SbI3(S8)3 is a semiconductor whose bandgap is around 2.52 eV.

TaSSe has no bandgap: it is a metal.

TlTaS3 has a wider bandgap (0.78 eV) than NbS3 (P21/m) (0.38 eV).